CrI3 is characterized by a band gap of 1.2 eV. CrSb2 is characterized by a band gap of approximately 0.16 eV. CeCrGe3 has no band gap: it is a metal. La2CrO6 possesses a band gap of 2.39 eV.